SrTa2O6 (orthorhombic)'s band gap is 4.4 eV. The valence and conduction bands of Sr2TiO3F2 are separated by 3.36 eV. Eg(titanium oxyfluoride) = 2.97 eV. For samarium ferrite, the band gap is around 2.06 eV.